PbZr0.7Ti0.3O3 (R3c, ceramic, rhombohedral perovskite, hexagonal setting) was studied experimentally, and its unit cell equals a = 5.794 Å, c = 14.306 Å. As measured, C12H8BrCuN2 (P-1, 173 K) is found to have a unit cell of 12.07 Å³ per atom. As measured, CdGa2S4 (I-4) is found to have a unit cell of a = 5.576 Å, c = 10.074 Å, 22.37 Å³ per atom. C25H28BrN2 (P-1, 100 K) was studied experimentally, and its unit cell equals 9.71 Å³ per atom. MgGa1.97Bi0.03O4 (Fd-3m) was studied experimentally, and its unit cell equals a = 8.292 Å. As measured, KH2C2SO4F3 (P21/c, 130 K) is found to have a unit cell of 13.96 Å³ per atom. YbVO4 (I41/amd, powder) was studied experimentally, and its unit cell equals a = 7.043 Å, c = 6.247 Å. As measured, NiH12Cl2O6 (C2/m, 4 K) is found to have a unit cell of 9.38 Å³ per atom. As measured, Li3AuS2 (Ibam, 153 K) is found to have a unit cell of a = 5.769 Å, b = 11.287 Å, c = 6.281 Å, 17.04 Å³ per atom. As measured, V6O13 (C2/m, 295 K) is found to have a unit cell of b = 3.676 Å. Ce0.85Zr0.15O2 (Fm-3m) was studied experimentally, and its unit cell equals a = 5.369 Å. As measured, V4GaS8 (F-43m, powder, 295 K) is found to have a unit cell of a = 9.665 Å. As measured, Ca5Si3 (I4/mcm) is found to have a unit cell of a = 7.649 Å, c = 14.835 Å, 27.13 Å³ per atom. Si2Ni6B (P-62m) was studied experimentally, and its unit cell equals a = 6.105 Å, c = 2.895 Å, 10.38 Å³ per atom. NbFeO4 (C2/m) was studied experimentally, and its unit cell equals 12.11 Å³ per atom. As measured, Zn2Mo3O8 (P63mc) is found to have a unit cell of a = 5.759 Å, c = 9.903 Å, 10.94 Å³ per atom. As measured, PrCo2B2 (I4/mmm) is found to have a unit cell of a = 3.599 Å, c = 9.951 Å. As measured, LiEuPS4 (I41/acd) is found to have a unit cell of a = 11.498 Å, c = 19.882 Å, 23.47 Å³ per atom. C6H5O4N3 (P-1, 85 K) was studied experimentally, and its unit cell equals 10.06 Å³ per atom. As measured, C13H6F3NS2 (P-1, 296 K) is found to have a unit cell of 11.30 Å³ per atom. BH2C2INF3 (P21/c, 173 K) was studied experimentally, and its unit cell equals 14.87 Å³ per atom. ErH12C6NO9 (P21, 293 K) was studied experimentally, and its unit cell equals 9.39 Å³ per atom. LaTmO3 (Pnma, powder) was studied experimentally, and its unit cell equals a = 6.047 Å, b = 8.453 Å, c = 5.859 Å. As measured, Ba2Y2CuPtO8 (Pnma) is found to have a unit cell of a = 13.207 Å, b = 5.68 Å, c = 10.321 Å, 13.83 Å³ per atom. CsMnCuSe2 (I4/mmm) was studied experimentally, and its unit cell equals c = 14.686 Å. LiFeSi2O6 (C2/c) was studied experimentally, and its unit cell equals 10.40 Å³ per atom. Sr2Ta2O7 (Cmcm) was studied experimentally, and its unit cell equals a = 3.938 Å, b = 27.199 Å, c = 5.693 Å. LaAsRh (I41md) was studied experimentally, and its unit cell equals a = 4.187 Å, c = 14.95 Å, 21.84 Å³ per atom. As measured, ZrRuSi (P-62m) is found to have a unit cell of a = 6.684 Å, c = 3.672 Å. Sn2Ta2O7 (Fd-3m, powder, pyrochlore) was studied experimentally, and its unit cell equals a = 10.475 Å. FeH12C2N2Cl4 (Pccn, 253 K) was studied experimentally, and its unit cell equals a = 7.176 Å, b = 7.21 Å, c = 19.128 Å, 11.78 Å³ per atom. AsS (P21/c) was studied experimentally, and its unit cell equals 25.06 Å³ per atom.